$E_g$(BiTaO4) = 2.7 eV. For BiTeBr, the band gap is about 0.62 eV. Bi2GaNbO7 is a semiconductor with a band gap of 2.75 eV. What is the band gap of PtBiSe? It has none, as it is a metal. It takes around 1.41 eV to lift an electron across the band gap of HgBi2S4. Bi2TeSe2 is a narrow-gap material with a band gap of around 0.25 eV.